- Fe2.01Mn0.03Mo2.98O8 (P63mc, load 0.49 N): Vickers hardness (measured) 5.88 GPa
- ZrN (Fm-3m, polycrystal, 98.8% dense, load 19.6 N): Vickers hardness (measured) 14.68 GPa
- Pt0.0071Mo0.9929 (Im-3m, load 9.81 N, 300 K): Vickers hardness (measured) 2.49 GPa
- NbC (Fm-3m): Vickers hardness (measured) 16 GPa
- Pu2Ni17 (P63/mmc, polycrystal, load 0.245 N): Vickers hardness (measured) 6.04 GPa
- LiBO2 (P21/c, (001) face, load 2.94 N): Vickers hardness (measured) 1.88 GPa
- Mn2B (I4/mcm): Vickers hardness (measured) 17.7 GPa
- ReB2 (P63/mmc, polycrystal, load 4.9 N): Vickers hardness (measured) 29.31 GPa